Reported measurements

compound, source, magnetic order
"TbAl (Pbcm, in a non-collinear pattern, by neutron diffraction, at low temperature)", lab-measured, antiferromagnetic
"YbP (Fm-3m, by neutron diffraction and Mössbauer spectroscopy, at low temperature)", lab-measured, antiferromagnetic
"RbCoCl3 (P63/mmc, at 1.5 K, by neutron diffraction, on a powder)", lab-measured, antiferromagnetic
"TbCo2B2C (Immm, orthorhombically distorted borocarbide)", lab-measured, ferromagnetic
"TbZn2 (Imma, doubling the 7.6 Å axis, by neutron diffraction, at low temperature)", lab-measured, antiferromagnetic
"CeAl (Cmcm, down to 1.8 K, by magnetic susceptibility, on a single crystal)", lab-measured, antiferromagnetic
"Mn5SiB2 (I4/mcm, on a polycrystal)", lab-measured, ferromagnetic
"GdRhIn5 (P4/mmm, tetragonal, 12 K)", lab-measured, antiferromagnetic
"DyCrO3 (Pnma, of the Cr moments, in a G-type pattern, at low temperature, for Cr)", lab-measured, antiferromagnetic
"GdSn3 (Pm-3m, with k = (1/2, 0, 0), as inferred indirectly, from measurements including Mössbauer spectroscopy)", lab-measured, antiferromagnetic
"CrPSe3 (C2/m, an incommensurate spin-density wave, at 25 K, by neutron diffraction, on a powder)", lab-measured, antiferromagnetic
"Mn3As2 (C2/m, with canted, non-collinear moments, at 3 K, by neutron powder diffraction)", lab-measured, ferrimagnetic
"Pr3Ag4Sn4 (Immm, by neutron diffraction, on a powder)", lab-measured, antiferromagnetic
"RhSnTb (P-62m, in a proposed triangular pattern, by magnetometry and Mössbauer spectroscopy, on a polycrystal, at low temperature)", lab-measured, antiferromagnetic
"Ce3S4 (I-43d, at low temperature)", lab-measured, ferromagnetic
CoPt (P4/mmm), lab-measured, ferromagnetic